Bismuth zirconate (Bi2Zr2O7) is a semiconductor. Its band gap is around 2.27 eV. For Zr3Pb, the band gap is zero. Zirconium dodecaboride (ZrB12) has a band gap of 0 eV. It is a metal. Zr4Al3 has a band gap of 0 eV. It is a metal.